Take the energy gap of Li2HgSnSe4 to be 1.93 eV. With an energy gap of approximately 1.03 eV, Hg0.316Cd0.684Se is a semiconductor.